Experimental results

Th3P4 (I-43d) was studied experimentally, and its unit cell equals a = 8.617 Å, 22.85 Å³ per atom.
C6H4FN (P21/c, 100 K) was studied experimentally, and its unit cell equals 10.29 Å³ per atom.
Ba9Hf3Sn2Se19 (C2/c, monoclinic, new structure type, 300 K) was studied experimentally, and its unit cell equals a = 29.521 Å, b = 7.074 Å, c = 19.658 Å.
Mg2SiO4 (Pnma, 298 K) was studied experimentally, and its unit cell equals a = 10.207 Å, b = 5.98 Å, c = 4.756 Å, 10.37 Å³ per atom.
As measured, Yb2Si2O7 (C2/m, powder, 298 K) is found to have a unit cell of a = 6.796 Å, b = 8.873 Å, c = 4.708 Å.
CuH12C3SN2O9 (P-1, 120 K) was studied experimentally, and its unit cell equals 9.24 Å³ per atom.
C4H9PO3NF (P212121, 298 K) was studied experimentally, and its unit cell equals a = 6.794 Å, b = 8.718 Å, c = 11.059 Å, 8.62 Å³ per atom.
As measured, K2U3Te2O14 (P-1) is found to have a unit cell of 16.63 Å³ per atom.
Mg0.4Ni0.6Al2O4 (Fd-3m) was studied experimentally, and its unit cell equals a = 8.048 Å.
As measured, AlTiCo2 (Fm-3m) is found to have a unit cell of a = 5.847 Å.
As measured, C6H6N6S (P21/c, 299 K) is found to have a unit cell of 11.02 Å³ per atom.
V3B2 (P4/mbm) was studied experimentally, and its unit cell equals a = 5.746 Å, c = 3.036 Å, 10.02 Å³ per atom.
TlFe2S2 (I4/mmm) was studied experimentally, and its unit cell equals a = 3.755 Å, c = 13.35 Å.
As measured, BaSiNi2 (Pmmn) is found to have a unit cell of a = 4.068 Å, b = 6.58 Å, c = 5.976 Å.
As measured, SmMnSi (P4/nmm, polycrystal) is found to have a unit cell of a = 4.044 Å, c = 7.159 Å.
As measured, In2GaAs3 (F-43m) is found to have a unit cell of a = 5.926 Å.
As measured, Th5Sn4 (P63/mcm) is found to have a unit cell of a = 9.643 Å, c = 6.445 Å, 28.83 Å³ per atom.
BaGeO3 (C2/c) was studied experimentally, and its unit cell equals a = 13.178 Å, b = 7.626 Å, c = 11.67 Å.
UAlPt (P-62m) was studied experimentally, and its unit cell equals a = 7.012 Å, c = 4.127 Å.
As measured, BaSiP4H2O14 (P-1) is found to have a unit cell of 11.63 Å³ per atom.
As measured, NaZr2CoF11 (C2/m) is found to have a unit cell of a = 9.037 Å, b = 6.7 Å, c = 7.725 Å.
Cr2GaN (P63/mmc, powder) was studied experimentally, and its unit cell equals a = 2.882 Å, c = 12.722 Å.
Dy5Rh2In4 (Pbam, powder, 295 K) was studied experimentally, and its unit cell equals a = 18.06 Å, b = 7.953 Å, c = 3.608 Å.
As measured, Cu1.06Mn0.98As0.96 (Pnma, orthorhombic) is found to have a unit cell of a = 6.606 Å, b = 3.861 Å, c = 7.316 Å.